Reported measurements

Experiment gives Mg2SnO4 (Fd-3m) a static permittivity of 7.6. Experiment gives AlCuS2 (I-42d) a static permittivity of 7. Experiment gives YbF3 (Pnma, along b, 295 K) a static permittivity of 10. Experiment gives LiNbO3 (R3c, in the basal plane) a static permittivity of 44. Experiment gives Mg0.92Cu0.08Al2O4 (Fd-3m) a static permittivity of 8.2. Experiment gives Al2Si2H4O9 (P1, powder) a static permittivity of 5.1. Experiment gives LiTaO3 (R3c, along c, 296 K) a static permittivity of 43. Experiment gives TbMnO3 (Pnma, along c, 300 K) a static permittivity of 20. Experiments find that K2SO4 (Pnma, 295 K) has a static permittivity of 6.4. Experiments find that Be0.29Mg0.71O (Fm-3m, film) has a static permittivity of 14. Experiment gives Ba3CaNb2O9 (P-3m1, powder) a static permittivity of 43. Experiments find that PbSn0.25Ti0.75O3 (P4mm, 298 K) has a static permittivity of 240.